Some typical values of the bandgap are 0.4 eV for LaZn3P3, 0 eV for Nb3P, 3.42 eV for NaB3P2S10, 1.99 eV for Li3InP2, 0.43 eV for Th3P4 and 1.0 eV for YP.